Some typical values of the band gap are 2.16 eV for CsInTe2, 2.71 eV for InI3 (P21/c), 0.7 eV for In3As2P and 0.7 eV for indium nitride (InN).